What is the band gap of EuCo2Si2? It has none, as it is a metal. K2EuSiSe5 is a semiconductor with a band gap of around 2.0 eV. Ca3SiO is characterized by a band gap of approximately 0.87 eV. For SmCo9Si4, the band gap is zero. Eg(Mg2Ge0.2Si0.8) = 0.79 eV. Ir2Si2Th has a band gap of 0 eV. It is a metal. The band gap of Li2CdSiS4 is 3.76 eV. It takes 1.08 eV to lift an electron across the band gap of Ru2Si3 (orthorhombic). The accepted value for the band gap of IrSi3As3 is approximately 1.2 eV. The accepted value for the band gap of Ba3SiSe5 is 2.58 eV.